Table 5. Forbidden gap of some solids
Material	E_g (eV)
GeSbBiTe4	0.2
Ba2Bi3	0
BaBiClO2	3.71
Cs3Sb0.26Bi1.74Cl9	2.95